Band gap
- Rb2ZrCl4Br2: 3.78 eV
- ZrAl2: 0 eV